Values from experiment

compound, source, value [GPa]
"Ag2S (P212121, powder, orthorhombic phase II to monoclinic phase III): phase II (P212121) to phase III (P21/n), earlier experiment", experimental, 10.6
"Te (P3121, nanostructure): Pressure at which the rhombohedral (beta-Po-type, R-3m) phase Te-IV appears on compressing initially trigonal P3121 Te nanoplates at room temperature, by way of triclinic Te-II and monoclinic Te-III", experimental, 23.8
"SiO2 (P3121, 873 K): Shear modulus (Hill average) of quartz after heating changes it from trigonal alpha (P3121/P3221) to hexagonal beta (P6222/P6422), at 600 °C. An absolute value, not a difference; down from 44.86 GPa in the same crystal as alpha-quartz at 19 °C", experimental, 41.64
BeO (P63mc): Pressure at which wurtzite BeO begins to transform to the rocksalt structure on static compression; the wurtzite phase persisted alongside up to 175 GPa, experimental, 137
"CdSe (P63mc, nanostructure): Bulk modulus of CdSe in the high-pressure rocksalt phase instead of wurtzite (absolute value); a rough linear-compressibility estimate that combines EXAFS on nanocrystals with earlier bulk diffraction data", experimental, 66.3
"PbSe (Fm-3m, 298 K): Pressure at which rock-salt PbSe undergoes its first structural phase transition on compression at 298 K", experimental, 5.1
"Sb7Mo3 (Im-3m, polycrystal, 293 K): Zero-pressure bulk modulus K0 = -V dP/dV of cubic Mo3Sb7 at room temperature, from a Birch-Murnaghan fit (K0' = 6.2) of cell volume against pressure up to 13.6 GPa; positive means the cell contracts as pressure rises", experimental, 126.4
"Se (R-3m): Transition pressure at which beta-Po-type Se gives way to body-centred cubic Se on compression, with a 1.9% drop in volume", experimental, 140